Values from experiment

compound, source, value [nm per at.% B]
"C (R-3m, along a): Change of the in-plane lattice constant a of graphite per atomic percent of substitutional boron (doped minus pure; positive means expansion)", measured, 0.00031